Sr(ZnN)2
Band gap: 1.6 eV

AgZnPS4
Band gap: 2.76 eV

Cd0.9716Zn0.0284Te
Band gap: 1.53 eV

Cd0.37Zn0.63Se
Band gap: 2.23 eV